Values from experiment

[lab-measured] ZrO2 (P42/nmc): Temperature of the tetragonal-to-monoclinic transformation of ZrO2 with 13.8 mol% TiO2 in solid solution (approximate); Ti lowers it, stabilising the tetragonal phase: value = 775 degrees C
[lab-measured] Zn(GaSe2)2 (I-4): Annealing temperature that orders the Zn and Ga atoms of ZnGa2Se4: heating an as-grown, partially disordered defect stannite (I-42m) crystal to 400 degrees C turns it into the ordered defect chalcopyrite (I-4), which is kept on cooling to room temperature. This is the anneal at which thermally activated ordering was seen, not an equilibrium order-disorder transition temperature: value = 400 degrees C
[lab-measured] BaTiO3 (Pm-3m): Ferroelectric Curie temperature (cubic paraelectric above, tetragonal ferroelectric below) of BaTiO3 with 2.7% of the Ti replaced by Zr; it falls as Zr is added: value = 124.8 degrees C